Experimental results

Sr2IrO4 (I41/acd, for the antiferromagnetic component of a canted order, at 90 K, by resonant magnetic x-ray scattering, on a single crystal) | measured | direction of the moments along a